The band gap of HgMg3 is 0 eV, as it is metallic. With a band gap of approximately 1.26 eV, Tl2SnHgSe4 is a semiconductor.